For Cs2AgF4, the band gap is 2.2 eV.

CsCuCe2S6 (E_g = 2.0 eV) is a semiconductor.

Cs2MnP2Se6 has a 2.19 eV band gap.

The band gap of CsPbBr1.5Cl1.5 is 2.72 eV.

CsBiC4 is a metal, with no band gap.

CsHgYSe3 is characterized by a band gap of approximately 2.54 eV.

Cs4PbI6 is characterized by a band gap of approximately 3.38 eV.

The band gap of Cs2CdGe3Se8 is 2.49 eV.

Caesium bromide has a band gap of around 7.3 eV.

CsMg0.25W1.75O6's band gap is approximately 3.5 eV.